Measured properties

composition & method & value [Fe fraction x in TiFexCo1-x] \\
\hline
TiCo (Pm-3m): Lower end of the range of Fe fraction (x = 0.4 to 0.8 in TiFexCo1-x, Fe in place of Co) over which the magnetisation measured down to 4.2 K is that of a weak itinerant ferromagnet & experiment & 0.4 \\